It takes 2.4 eV to lift an electron across the band gap of SnI₂. Take the band gap of CsMoO₃(IO₃) to be about 3.1 eV. What is the band gap of TlSn₂I₅? It is 2.14 eV. TlI is a semiconductor with a band gap of 2.8 eV. CrI₃ possesses a band gap of 1.2 eV. The conduction band of Pb2.8SBr1.8I1.9 lies around 2.29 eV above its valence band.